formula & method & unit cell \\
\hline
Ca2N (R-3m) & experiment & a = 3.62 Å \\
C3H7O2N (P212121, 293 K) & experiment & a = 5.794 Å, b = 5.928 Å, c = 12.26 Å, 8.10 Å³ per atom \\
MnAg4Sb2S6 (P21/c) & experiment & 21.16 Å³ per atom \\
ZrPb3F10 (Cmcm) & experiment & a = 10.713 Å, b = 12.817 Å, c = 5.909 Å, 14.49 Å³ per atom \\
V2Se2O9 (P21/c, 293 K) & experiment & 13.23 Å³ per atom \\
AlSbO4 (P42/mnm) & experiment & c = 2.961 Å \\
Rb2PtCl6 (Fm-3m) & experiment & a = 9.884 Å, 26.82 Å³ per atom \\
LiLa2IrO6 (P21/c) & experiment & a = 5.554 Å, b = 5.636 Å \\